CsPbBr0.9Cl2.1 is known to have a bandgap of 2.72 eV.

The bandgap of CuSe3Br (2.0 eV) is narrower than that of tin dibromide (3.4 eV).

CsSnCl1.5Br1.5 has a bandgap of 2.26 eV.

Cs2TiI2Br4 is known to have a bandgap of 1.38 eV.

Another example is CsPbBr1.8Cl1.2, with a bandgap of about 2.53 eV.

Rb3Bi2Br9 has a wider bandgap (2.62 eV) than bismuth sulfide bromide (BiSBr) (1.88 eV).

For C16H24Br2Cl2CuN2, E_g = 2.09 eV.

What is the bandgap of CsSn0.66Ge0.34Br3? It is 1.9 eV.